RhBe2
Band-gap energy: 0 eV

RhW
Band-gap energy: 0 eV

Rh2S3
Band-gap energy: 0.8 eV

RhGe4
Band-gap energy: 0 eV

HfRh
Band-gap energy: 0 eV

BiRhO3
Band-gap energy: 1.3 eV

Bi4Rh
Band-gap energy: 0 eV

URhGe
Band-gap energy: 0 eV

RhSe2
Band-gap energy: 0.6 eV

Sc6RhTe2
Band-gap energy: 0 eV